As measured, Ti2V3C4N (Fm-3m) is found to have a Poisson's ratio of 0.2. CsCl (Pm-3m) was studied experimentally, and its Poisson's ratio equals 0.264. As measured, Ag (Fm-3m) is found to have a Poisson's ratio of 0.369. As measured, Ti2V2C3N (Fm-3m) is found to have a Poisson's ratio of 0.2. TmZn (Pm-3m, 300 K) was studied experimentally, and its Poisson's ratio equals 0.27. Co (P63/mmc) was studied experimentally, and its Poisson's ratio equals 0.32. W (Im-3m, 295 K) was studied experimentally, and its Poisson's ratio equals 0.281. As measured, Mo0.523Ti0.467C0.010 (Im-3m, 295 K) is found to have a Poisson's ratio of 0.345. As measured, Co (P63/mmc, polycrystal, 295 K) is found to have a Poisson's ratio of 0.31. As measured, Mn2SiO4 (Pnma, 295 K) is found to have a Poisson's ratio of 0.32. NaCl (Fm-3m) was studied experimentally, and its Poisson's ratio equals 0.255. As measured, NaI (Fm-3m, 300 K) is found to have a Poisson's ratio of 0.28. Cu6Sn5 (C2/c) was studied experimentally, and its Poisson's ratio equals 0.31. Ti3GeC2 (P63/mmc, 300 K) was studied experimentally, and its Poisson's ratio equals 0.19. As measured, MgB2 (P6/mmm, ceramic) is found to have a Poisson's ratio of 0.183. Ge (Fd-3m) was studied experimentally, and its Poisson's ratio equals 0.207. As measured, ZrC0.96 (Fm-3m, 97% dense) is found to have a Poisson's ratio of 0.191. Pu (P21/m, polycrystal, 295 K) was studied experimentally, and its Poisson's ratio equals 0.21. As measured, TaC0.994 (Fm-3m, 296 K) is found to have a Poisson's ratio of 0.24. As measured, Co3O4 (Fd-3m, polycrystal, 295 K) is found to have a Poisson's ratio of 0.308. As measured, NaF (Fm-3m) is found to have a Poisson's ratio of 0.236. As measured, Ir (Fm-3m) is found to have a Poisson's ratio of 0.26. As measured, Mo0.869Ti0.120C0.011 (Im-3m, 295 K) is found to have a Poisson's ratio of 0.304. As measured, NaCl (Fm-3m, 300 K) is found to have a Poisson's ratio of 0.26. MgO (Fm-3m) was studied experimentally, and its Poisson's ratio equals 0.185. Ti6V4C7N3 (Fm-3m) was studied experimentally, and its Poisson's ratio equals 0.21. Cu3SbSe4 (I-42m, polycrystal, 96.6% dense, 295 K) was studied experimentally, and its Poisson's ratio equals 0.3. Zn2SiH2O5 (Imm2) was studied experimentally, and its Poisson's ratio equals 0.345. Nb2AlC (P63/mmc, polycrystal) was studied experimentally, and its Poisson's ratio equals 0.21. WSi2 (I4/mmm) was studied experimentally, and its Poisson's ratio equals 0.15. As measured, Al2SiO5 (P-1, polycrystal, 97.6% dense) is found to have a Poisson's ratio of 0.241. TiC0.14N0.77 (Fm-3m, 290 K) was studied experimentally, and its Poisson's ratio equals 0.197.